Band gap
- Lu0.5Tb0.5VO4: 3.0 eV
- LuVO4: 3.8 eV